Table 9. Energy gap of some solids
Material	E_g (eV)
TaSi₂	0
Ta₂PdSe₆	0
RbNdTa₂O₇	4.54
Ta₂Re₃	0
Ta₂Si	0
TaFe₂	0